Reported measurements

Experiments find that ZnGeN2 (Pna21) has a unit cell of a = 5.454 Å, b = 6.441 Å, c = 5.194 Å, 11.40 Å³ per atom.

Experiment gives InAs0.6P0.4 (F-43m, 300 K) a unit cell of a = 5.99 Å.

Experiment gives AlAu4 (P213) a unit cell of a = 6.902 Å, 16.44 Å³ per atom.

Experiments find that Fe0.9Co0.1Ge2 (I4/mcm, 4.2 K) has a unit cell of a = 5.878 Å, c = 4.947 Å.

Experiments find that Sr2C(NCl)2 (C2/m) has a unit cell of a = 9.623 Å, b = 4.251 Å, c = 7.25 Å.

Experiments find that SmAu3Al7 (R-3c, 295 K) has a unit cell of c = 20.974 Å.

Experiments find that ZrBH5C6Cl4O2 (P21/c, 240 K) has a unit cell of 15.35 Å³ per atom.

Experiments find that VRh3 (Pm-3m) has a unit cell of a = 3.784 Å, 13.55 Å³ per atom.

Experiments find that NaMgF3 (Pnma, powder, 291 K) has a unit cell of c = 5.363 Å.

Experiment gives CoAsS (P21) a unit cell of 14.84 Å³ per atom.

Experiment gives C10H8N2S (P-1, 120 K) a unit cell of 10.49 Å³ per atom.

Experiment gives NdMn6Sn6 (Immm, powder) a unit cell of a = 9.062 Å, b = 28.929 Å, c = 5.558 Å.

Experiments find that WO3 (P4/nmm) has a unit cell of a = 5.303 Å, c = 3.935 Å, 13.83 Å³ per atom.

Experiments find that Pb7Cl2F12 (P-6) has a unit cell of a = 10.274 Å, c = 3.987 Å, 17.36 Å³ per atom.

Experiments find that Cs2TeCl6 (Fm-3m) has a unit cell of a = 10.445 Å.

Experiments find that SrY2O4 (Pnma) has a unit cell of a = 10.08 Å, b = 3.4 Å, c = 11.91 Å, 14.58 Å³ per atom.

Experiment gives InGa(CuTe2)2 (I-42d) a unit cell of a = 6.103 Å, c = 12.237 Å.

Experiment gives CsSiB3O7 (Pna21, 293 K) a unit cell of a = 9.217 Å, b = 10.027 Å, c = 6.935 Å, 13.35 Å³ per atom.

Experiments find that AgInTe2 (Fm-3m) has a unit cell of a = 6.02 Å.

Experiments find that HoMnO3 (P63cm, polycrystal) has a unit cell of a = 6.14 Å, c = 11.415 Å.

Experiment gives Ti0.954V0.135Cr1.911 (Fd-3m) a unit cell of a = 6.942 Å.

Experiments find that Fe4.2Ni4.8S8 (Fm-3m, powder, cubic pentlandite) has a unit cell of a = 10.105 Å.

Experiments find that Au(OF3)2 (P-1) has a unit cell of a = 4.933 Å, b = 4.973 Å, c = 5.006 Å.

Experiment gives AgH3C5N6 (P21/c) a unit cell of a = 3.546 Å, b = 12.373 Å, c = 14.679 Å.